The conduction band of C16H24Br2Cl2CuN2 lies 2.09 eV above its valence band.

How wide is the forbidden gap in KBr? It's about 7.4 eV.

The forbidden gap is 2.65 eV in CsPbBr1.2Cl1.8, against 1.5 eV in CrSBr.

AgBr has a 2.6 eV forbidden gap.

Rb2ZrCl4Br2 is a wide-gap material whose forbidden gap is around 3.78 eV.